Some typical values of the energy gap are 2.16 eV for Sr2ZnCu2(SeO)2, 1.7 eV for YBa2Cu3O6, 1.52 eV for InCuSnS4, 0 eV for EuCu5, 1.97 eV for Nb0.78Ta0.22CuO3, 1.65 eV for Nb8Cu2O21, 3.0 eV for BaCuSeF, 2.21 eV for CuAl0.5Ga0.5Se2, 1.32 eV for CuIn5Se8 and 1.21 eV for CuIn3Se5.